Measured properties

composition	unit cell (lab-measured)
La2O3 (Ia-3)	a = 11.42 Å, 18.62 Å³ per atom
LuBi (Fm-3m)	a = 6.16 Å
Na3Bi (P63/mmc)	c = 9.655 Å
CsGdHgSe3 (Cmcm, 153 K)	a = 4.238 Å, b = 15.73 Å, c = 11.011 Å, 30.58 Å³ per atom
Mn2SiS4 (Pnma)	a = 12.688 Å, b = 7.429 Å, c = 5.942 Å, 20.00 Å³ per atom
TlVO3 (Pbcm)	a = 5.16 Å, b = 11.22 Å, c = 5.73 Å
C10H22Cl2CuN2O8S2 (P-1, 100 K)	9.43 Å³ per atom
MgO (Fm-3m)	a = 4.211 Å, 9.34 Å³ per atom
WP2 (Cmc21, powder, orthorhombic Cmc2_1)	a = 3.164 Å, c = 4.98 Å
BH2C6O2F5 (P21/c, 120 K)	11.55 Å³ per atom
Ca4As2O (I4/mmm)	a = 4.537 Å
Rb2TiCl6 (Fm-3m)	a = 9.922 Å, 27.13 Å³ per atom
Eu(Sb3Ru)4 (Im-3, 296 K)	a = 9.288 Å
C4H9O5N9 (P-1, 150 K)	9.14 Å³ per atom
Cs4Au6S5 (P31m)	a = 10.243 Å, c = 5.29 Å, 32.04 Å³ per atom
UReC2 (Pnma)	a = 5.489 Å, b = 3.223 Å, c = 10.742 Å
GaH10C2N (C2/c, 150 K)	9.79 Å³ per atom
AgNO2 (Imm2)	a = 3.528 Å, b = 6.172 Å, c = 5.181 Å, 14.10 Å³ per atom
SrIrO3 (Pnma, powder, orthorhombic perovskite (GdFeO3-type))	a = 5.591 Å, b = 7.882 Å, c = 5.562 Å
C8H6F3NO (P-1, 150 K)	10.30 Å³ per atom
Cr2CdS4 (Fd-3m)	a = 10.217 Å, 19.05 Å³ per atom
H12C5N4O4 (C2/c, 293 K)	8.45 Å³ per atom
RbI (Fm-3m)	a = 7.329 Å, 49.21 Å³ per atom
ZnC4O4N3H3 (Pca21, 123 K)	a = 14.268 Å, b = 4.571 Å, c = 10.746 Å, 11.68 Å³ per atom
K4P2PdS8 (P-1)	a = 6.38 Å, b = 6.897 Å, c = 8.999 Å
TlBS3 (P21/c)	21.44 Å³ per atom
C8H3B2Br4MnO3 (P-1, 173 K)	17.44 Å³ per atom
Li2P12Pb9O40 (P-1, 296 K)	13.73 Å³ per atom
Zr5Sn3C (P63/mcm)	a = 8.427 Å, c = 5.8 Å, 19.82 Å³ per atom
La0.6Li0.4Ti0.8Al0.2O3 (R-3c, rhombohedral perovskite, hexagonal setting, 300 K)	a = 5.473 Å, c = 13.408 Å
PuPd3 (Pm-3m)	a = 4.105 Å, 17.29 Å³ per atom
RbCeTe2 (R-3m)	a = 4.652 Å